Experimental results

When TbMgCo4 (F-43m, nearly saturated at 9 T, at 10 K, by magnetometry, on a polycrystal) is measured, the net moment is 2.8 μB per formula unit.
Researchers measured UCoAs2 (P4/nmm, roughly) and found that its net moment is 1.8 μB per formula unit.
Researchers measured SmMn2Ge2 (I4/mmm, roughly, at 2 K, by vibrating-sample magnetometry, on a single crystal) and found that its net moment is 3.7 μB per formula unit.
Researchers measured Al2Ho (Fd-3m, at 2 K, on a single crystal) and found that its net moment is 9.2 μB per formula unit.